Sr2V2Se3O13
Gap: 2.96 eV

RbWTaO6
Gap: 3.8 eV

silver iodate (AgIO3)
Gap: 3.4 eV

caesium oxide
Gap: 2.0 eV